[experimental] LaRhPb (P-62m): unit cell = c = 4.156 Å
[experimental] SnTe0.73Se0.27 (Fm-3m, rock salt (NaCl type), 150 K): unit cell = a = 6.16 Å